Some typical values of the band gap are 0.15 eV for HoNi0.92Sb, 0.65 eV for Ca3AlSb3, 1.34 eV for Sb0.4Bi0.6SeI and 2.52 eV for SbI3(S8)3.